For TbCrO3, E_g = 3.27 eV.

The conduction band of SrTb2S4 lies around 2.88 eV above its valence band.

The bandgap of Tb4O4Se3 is 1.38 eV.

Mo6S8Tb is metallic, so its bandgap is 0 eV.